Sr₃GeOS₄ has a 4.1 eV band gap. Eg(Pb₂GeSe₄) = 1.42 eV. Li₂Mg₂Ge₂S₆ is known to have a band gap of about 3.18 eV. What is the band gap of indium germanate (In₂Ge₂O₇)? It is around 4.43 eV.